Experimental results

When GdScO3 (Pnma) is measured, the longitudinal speed of sound is 6.6 km/s.
Researchers measured YSbPt (F-43m, polycrystal, 92.4% dense) and found that its longitudinal speed of sound is 4.4 km/s.
When Pb (Fm-3m, polycrystal, 295 K) is measured, the longitudinal speed of sound is 2.2 km/s.
Researchers measured Cu4Sn7S16 (R-3m, ceramic, 99% dense, rhombohedral, 300 K) and found that its longitudinal speed of sound is 4.6 km/s.
When PbS (Fm-3m, 295 K) is measured, the longitudinal speed of sound is 3.6 km/s.
When Al2O3 (R-3c) is measured, the longitudinal speed of sound is 11 km/s.
Researchers measured Ce (Fm-3m, polycrystal) and found that its longitudinal speed of sound is 2.3 km/s.
Researchers measured Mg2SiO4 (Fd-3m, polycrystal) and found that its longitudinal speed of sound is 9.9 km/s.
When Be2SiO4 (R-3) is measured, the longitudinal speed of sound is 11 km/s.
When GeTe (R3m, ceramic, rhombohedral, 300 K) is measured, the longitudinal speed of sound is 3.4 km/s.
Researchers measured Cr (Im-3m, at 293 K) and found that its longitudinal speed of sound is 6.6 km/s.
When PbGa6Te10 (P3121, polycrystal) is measured, the longitudinal speed of sound is 2.7 km/s.
Researchers measured SiO2 (P3221, from the elastic constants, on a single crystal) and found that its longitudinal speed of sound is 6 km/s.
When Fe2.98O4 (Fd-3m, 99.5% dense) is measured, the longitudinal speed of sound is 6.9 km/s.